MnZnTe₂
Bandgap: 2.0 eV

manganese silicon nitride
Bandgap: 3.5 eV

Mn₃AlN
Bandgap: 0 eV

manganese monoboride
Bandgap: 0 eV

copper manganese antimonide (MnCuSb)
Bandgap: 0 eV

Mg0.375Mn0.625GeN2
Bandgap: 2.7 eV

NiMn
Bandgap: 0 eV

manganese(II) fluoride (MnF₂)
Bandgap: 9.0 eV

Mn₄Si₇
Bandgap: 0.6 eV

Li₂MnO₃
Bandgap: 2.17 eV